Some typical values of the forbidden gap are 0 eV for PtBiSe, 0 eV for platinum, 0 eV for CePtSi, 0.1 eV for platinum diantimonide (PtSb2), 0 eV for LaPt2Ge2, 0 eV for PtSb, 0 eV for platinum manganese (MnPt), 0 eV for Bi2Pt, 0 eV for Pt2Y and 0 eV for U2PtC2.